Forbidden gap
- CdDy2S4: 2.5 eV
- C2H8CdI2N4S2: 3.83 eV
- CdSnO3: 3.0 eV
- CePt2Sn2: 0 eV